Measured properties

composition	unit cell (experimental)
CdO (Fm-3m)	a = 4.696 Å, 12.94 Å³ per atom
CdGa2Te4 (I-4)	a = 6.093 Å, c = 11.81 Å, 31.32 Å³ per atom
Ba5Cr5O14 (P-3m1, 5-layer polytype, powder, 280 K)	a = 5.732 Å, c = 11.918 Å
TaTiNbVCrS10 (P-3m1)	a = 3.37 Å
Li2Nd2Ge3 (Cmcm, 200 K)	a = 4.422 Å, b = 18.658 Å, c = 6.891 Å, 20.30 Å³ per atom
Li1.25Cr0.25Ti1.5O4 (Fd-3m, powder, cubic spinel)	a = 8.344 Å
CeAuSb2 (P4/nmm, tetragonal, SDW A phase, 1.7 K)	a = 4.398 Å, c = 10.306 Å
CsMgCl3 (P63/mmc)	a = 7.26 Å, c = 6.18 Å
LiMn2O4 (Fd-3m)	a = 8.238 Å, 9.98 Å³ per atom
Ti0.2Zr0.8Co (Pm-3m)	a = 3.164 Å
SrO (Fm-3m)	a = 5.104 Å, 16.62 Å³ per atom
C28H26N4S4 (P-1, 133 K)	a = 5.27 Å, b = 7.28 Å, c = 18.461 Å
SnSe2 (P-3m1)	a = 3.811 Å, c = 6.141 Å, 25.74 Å³ per atom
BaFe2(PO4)2 (R-3, 293 K)	a = 4.873 Å, c = 23.368 Å
Ge0.94Ti0.02Bi0.05Te (R3m, doped, rhombohedral, hexagonal setting, 300 K)	a = 4.166 Å, c = 10.621 Å
Nb2Mn3Ga (P63/mmc)	a = 4.953 Å
ZnH8N2O10 (P21/c)	9.11 Å³ per atom
Fe2H18C4S2I2N6O5 (P-1, 153 K)	12.20 Å³ per atom
Lu0.5Sc0.5MnSi (Pnma, 295 K)	a = 6.723 Å, b = 3.89 Å, c = 7.732 Å
Gd0.5Y0.5VO4 (I41/amd)	a = 7.143 Å, c = 6.31 Å
FePt (P4/mmm)	a = 2.722 Å, c = 3.7 Å, 13.70 Å³ per atom
TbNiAl3 (Pnma, polycrystal)	a = 8.148 Å
BaZnFeF7 (P21/c, 293 K)	13.37 Å³ per atom
H12C4BrN5 (P21/c, 298 K)	9.77 Å³ per atom
ThRh2 (P63/mmc)	a = 4.629 Å, c = 5.849 Å, 18.09 Å³ per atom
VPd3 (I4/mmm)	a = 3.847 Å, c = 7.753 Å, 14.34 Å³ per atom
BaMnO3 (P63mc, powder)	a = 5.7 Å, c = 4.816 Å
CuIr2S4 (Fd-3m, cubic spinel)	a = 9.847 Å
K2SnH6O6 (R-3)	a = 6.541 Å, c = 12.813 Å, 10.55 Å³ per atom
H11C6Cl3O2 (P21/c, 203 K)	11.18 Å³ per atom
H6C6S (Pbcn, 90 K)	a = 13.815 Å, b = 11.464 Å, c = 7.191 Å, 10.95 Å³ per atom
Co2Ni0.6Al0.4O4 (Fd-3m, nanostructure)	a = 8.067 Å